The conduction band of Y2O2S lies 4.7 eV above its valence band.

What is the forbidden gap of HoCrO3? It is 3.29 eV.